Energy gap
- CuInS1.2Se0.8: 1.16 eV
- Ag6PS5Br: 1.95 eV